Table 4. Band gap of some solids
Material	E_g (eV)
CsZn0.25W1.75O6	3.5
W3P	0
Zn3WN4	4.0
CuBi(WO4)2	1.8
Cu2WO4	1.97
tungstyl chloride (WO2Cl2)	2.8